Experimental results

Measurements on C4H7I2NS2 (Cc, 293 K) yield a unit cell of a = 16.121 Å, b = 5.95 Å, c = 13.105 Å.

By experiment, one obtains for LuFe2O4 (R-3m) a unit cell of a = 3.441 Å, c = 25.28 Å, 12.34 Å³ per atom.

Measurements on BaY2O4 (Pnma, powder) yield a unit cell of a = 10.396 Å.

By experiment, one obtains for BaEr2NiO5 (Immm) a unit cell of a = 3.754 Å, b = 5.744 Å, c = 11.302 Å, 13.54 Å³ per atom.

By experiment, one obtains for C (P63/mmc, monolayer, graphene, 300 K) a unit cell of a = 2.447 Å.

Measurements on Zr5CuBi3 (P63/mcm, 293 K) yield a unit cell of a = 8.871 Å, c = 6.025 Å, 22.81 Å³ per atom.

Measurements on Mo0.963Re0.037 (Im-3m) yield a unit cell of a = 3.146 Å.

By experiment, one obtains for LaCoO3 (R-3c, powder) a unit cell of a = 5.438 Å, c = 13.118 Å.

Measurements on DyNi4Ga (P6/mmm) yield a unit cell of a = 4.933 Å, c = 4.038 Å.

Measurements on Ag2PdO2 (Immm, powder) yield a unit cell of c = 9.898 Å.

By experiment, one obtains for Co (P63/mmc) a unit cell of a = 2.507 Å, c = 4.07 Å, 11.08 Å³ per atom.

By experiment, one obtains for MgSb2H2F14 (Pnma) a unit cell of a = 12.491 Å, b = 12.302 Å, c = 6.991 Å, 14.14 Å³ per atom.

By experiment, one obtains for Fe3P2H16O16 (C2/m) a unit cell of 8.38 Å³ per atom.

Measurements on Na3CuSnSe4 (P21/c, 293 K) yield a unit cell of 25.19 Å³ per atom.

By experiment, one obtains for CaMn2Ge2 (I4/mmm, powder, 270 K) a unit cell of a = 4.153 Å, c = 10.864 Å.

Measurements on NbC (Fm-3m) yield a unit cell of a = 4.469 Å.